The band gap is 0.47 eV for NaSbTe2 and 8.7 eV for NaCl.